LaPd2Ge2 has no bandgap: it is a metal.

With a bandgap of 0.61 eV, Ge0.946Sn0.054 is a semiconductor.

CeRu2Ge2 has no bandgap: it is a metal.

Consider Cu2GeS3, which has a bandgap of around 1.59 eV.

The valence and conduction bands of Hg2GeSe4 are separated by 1.17 eV.

CuFe2Ge2 has no bandgap: it is a metal.